| Crystal | Gap (eV) |
|---|---|
| La3WO6Cl3 | 3.84 |
| AgBiO3 | 0.87 |
| Sn3O4 | 2.9 |
| TbTaO4 | 4.0 |
| BiSnSbO6 | 2.83 |
| NaBrO3 | 4.85 |